V3Al (Fm-3m, D03 (pseudo-Heusler), 300 K) | measured | magnetic order antiferromagnetic